Measured properties

formula, source, value [J/(kg K)]
"Mn3GaN (Pm-3m, powder): Magnitude of the entropy change at the first-order transition between the triangular antiferromagnetic and paramagnetic states, driven by a hydrostatic pressure change of 139 MPa", experimental, 22.3